According to lab measurements, Eu2Mo3H2Se2O17 (P21/m, 293 K) has a unit cell of 13.3 Å³ per atom.

In the laboratory, K1.2Rb0.8PdC2 (P-3m1, 295 K) shows a unit cell of a = 5.21 Å, c = 5.29 Å.

According to lab measurements, Rb4Zr3Se14 (C2/c, 153 K) has a unit cell of 29.8 Å³ per atom.

In the laboratory, Ca2Ga2SiH2O8 (I-4) shows a unit cell of a = 8.93 Å, c = 8.93 Å, 11.9 Å³ per atom.

In the laboratory, CeSiIr2 (I41/amd, 293 K) shows a unit cell of a = 4.07 Å, c = 35.41 Å, 18.3 Å³ per atom.

In the laboratory, K2Fe(C2O4)2 (P2/c, powder, monoclinic, 300 K) shows a unit cell of a = 8.6 Å, b = 6.92 Å, c = 14.73 Å.

According to lab measurements, SrTi0.5Mn0.5O3 (Pm-3m, 300 K) has a unit cell of a = 3.86 Å.

According to lab measurements, KPrF4 (Pnma, 293 K) has a unit cell of a = 6.27 Å, b = 3.78 Å, c = 15.58 Å, 15.4 Å³ per atom.

According to lab measurements, Zn4B6SeO12 (I-43m, 220 K) has a unit cell of a = 7.68 Å, 9.9 Å³ per atom.

In the laboratory, Na3PS3O (Cmc21) shows a unit cell of a = 9.51 Å, b = 11.55 Å, c = 5.93 Å, 20.4 Å³ per atom.

According to lab measurements, PrCoC2 (Cc) has a unit cell of b = 5.36 Å.

In the laboratory, Al2ZnO4 (Fd-3m) shows a unit cell of a = 8.09 Å, 9.5 Å³ per atom.

In the laboratory, La0.5Nd0.5B6 (Pm-3m, nanostructure) shows a unit cell of a = 4.14 Å.

In the laboratory, CHON2 (Pbca, 296 K) shows a unit cell of a = 5.48 Å, b = 16.57 Å, c = 9.08 Å, 10.3 Å³ per atom.

According to lab measurements, NaYbS2 (R-3m) has a unit cell of a = 3.9 Å, c = 19.74 Å.

In the laboratory, C15H14BrNO4 (P1, 150 K) shows a unit cell of 9.8 Å³ per atom.

In the laboratory, V2Co2O7 (P21/c) shows a unit cell of 11.7 Å³ per atom.

In the laboratory, Cd3Se3O10 (P21, 293 K) shows a unit cell of 14.2 Å³ per atom.

According to lab measurements, NbAlO4 (C2/m, powder) has a unit cell of a = 12.16 Å, b = 3.73 Å, c = 6.49 Å.

According to lab measurements, NaScO2 (R-3m) has a unit cell of a = 3.17 Å, c = 16.27 Å, 11.8 Å³ per atom.

In the laboratory, B5H9N (Pnma) shows a unit cell of a = 18.12 Å, b = 7.38 Å, c = 7.22 Å, 8.0 Å³ per atom.

According to lab measurements, Cs2ZrCl6 (Fm-3m) has a unit cell of a = 10.43 Å, 31.5 Å³ per atom.

In the laboratory, Li2IrO3 (C2/m, powder) shows a unit cell of a = 5.17 Å, b = 8.94 Å, c = 5.12 Å.

In the laboratory, C4H2ClN (C2/c, 120 K) shows a unit cell of 12.3 Å³ per atom.

According to lab measurements, Na2B5H5O11 (Pna21, 293 K) has a unit cell of a = 11.97 Å, b = 6.53 Å, c = 11.13 Å, 9.5 Å³ per atom.

According to lab measurements, Ba0.6Sr0.4TiO3 (Pm-3m, film) has a unit cell of a = 3.97 Å.

According to lab measurements, LaMn3Ni2 (P6/mmm) has a unit cell of a = 9.21 Å, c = 4.19 Å, 17.1 Å³ per atom.

According to lab measurements, Ba2U(PO5)2 (C2/m, 293 K) has a unit cell of a = 12.6 Å, b = 5.39 Å, c = 6.95 Å.

In the laboratory, IrO2 (P42/mnm) shows a unit cell of a = 4.5 Å, c = 3.15 Å, 10.6 Å³ per atom.

According to lab measurements, BaCo0.9Ni0.1S2 (P4/nmm, 300 K) has a unit cell of a = 4.53 Å, c = 8.93 Å.

According to lab measurements, CePt2In7 (I4/mmm, body-centered tetragonal) has a unit cell of a = 4.61 Å, c = 21.65 Å.

According to lab measurements, Cu3CoC6N6 (P-31m, powder, trigonal Ag3[Co(CN)6] type, 300 K) has a unit cell of a = 6.91 Å, c = 6.71 Å.